Laboratory data

- Sc2Co3Si (P63/mmc): unit cell (lab-measured) a = 4.95 Å, c = 7.91 Å
- Cu2GeS0.6Se2.4 (Imm2): unit cell (lab-measured) a = 11.73 Å, b = 3.92 Å, c = 5.43 Å
- Fe3P2(H2O3)4 (P21/c, 298 K): unit cell (lab-measured) c = 10.54 Å
- C3H3I (P-1, 293 K): unit cell (lab-measured) 14.0 Å³ per atom
- ZrH7CN4F5 (Pnma, 200 K): unit cell (lab-measured) a = 6.64 Å, b = 6.9 Å, c = 15.99 Å, 10.2 Å³ per atom
- YBa2Cu3.95Li0.05O8 (Cmmm): unit cell (lab-measured) c = 3.85 Å
- ZrSiO4 (I41/amd): unit cell (lab-measured) a = 6.63 Å, c = 5.98 Å, 10.9 Å³ per atom
- Ga2HgS4 (I-4): unit cell (lab-measured) a = 5.51 Å, c = 10.24 Å, 22.2 Å³ per atom
- GaFe3 (Pm-3m): unit cell (lab-measured) a = 3.7 Å, 12.7 Å³ per atom
- Zn3H18C6S3N4O9 (P-1, 296 K): unit cell (lab-measured) 10.1 Å³ per atom
- GdP (Fm-3m): unit cell (lab-measured) a = 5.71 Å
- Na3BiH8O7 (P-1): unit cell (lab-measured) 10.1 Å³ per atom
- Cu0.04Zn0.96Cr2Se4 (Fd-3m, 295 K): unit cell (lab-measured) a = 10.49 Å
- KNO2 (Cm): unit cell (lab-measured) 18.4 Å³ per atom
- EuYSi4N7 (P63mc, powder): unit cell (lab-measured) a = 6.01 Å, c = 9.79 Å
- H16PbC4Br4N2O2 (Pbcn, 293 K): unit cell (lab-measured) a = 8.46 Å, b = 8.65 Å, c = 19.92 Å, 12.6 Å³ per atom
- DyH8C3O10 (P21/c, 296 K): unit cell (lab-measured) 10.9 Å³ per atom
- CsMnH4Cl3O2 (Pcca, 293 K): unit cell (lab-measured) a = 9.03 Å, b = 7.26 Å, c = 11.43 Å, 17.0 Å³ per atom
- MgBe2As2 (P-3m1, powder): unit cell (lab-measured) a = 3.78 Å
- PbSe (Fm-3m): unit cell (lab-measured) a = 6.12 Å
- LaIr2Si2 (I4/mmm, powder, ThCr2Si2-type (low-temperature polymorph), 300 K): unit cell (lab-measured) a = 4.11 Å, c = 10.3 Å
- IrSi (Pnma, powder): unit cell (lab-measured) a = 5.55 Å
- NaScSe2 (R-3m): unit cell (lab-measured) a = 3.92 Å
- ReH5C5NClO4 (P21/c, 170 K): unit cell (lab-measured) 12.5 Å³ per atom